Ni (Fm-3m, polycrystal): Critical Rh fraction x in fcc Ni(1-x)Rh(x) at which the ferromagnetic Curie temperature falls continuously to zero (ferromagnetic below this Rh content, no magnetic order above it) | measured | value 0.375 Rh atomic fraction